{"formula": "CaSiO3 (P-1): Mean (Si,Ge)-O bond length at tetrahedral site T3 (44.2% Ge on that site) in wollastonite with 25% of all Si replaced by Ge; an average over Si and Ge", "source": "measured", "value [A]": 1.681}
{"formula": "Si(NiO2)2 (Fd-3m, 296 K): Si-O bond length in spinel Ni2SiO4 under hydrostatic compression (not biaxial strain) from 1 atm to 38.2 kbar at 23 C; it stays at this value within experimental error while the Ni-O bond shortens", "source": "measured", "value [A]": 1.66}
{"formula": "Sn (I41/amd): Cubic lattice constant of tin after changing from β-Sn to the diamond structure (α-Sn), at 296 K and ambient pressure (β-Sn at 296 K has a = 5.832 Å, c = 3.183 Å)", "source": "measured", "value [A]": 6.491}
{"formula": "Ru (Fm-3m, nanostructure, 190 K): Ru-Ru nearest-neighbour bond length at 190 K in fcc Ru nanoparticles (about 1.5 nm) holding 16.7 at.% Pt, mostly at surface sites; uncertainty 0.01 A", "source": "measured", "value [A]": 2.67}